Gd2MoO6 is a wide-gap material with a gap of about 3.28 eV.

GdCo9Si4 is metallic, so its gap is 0 eV.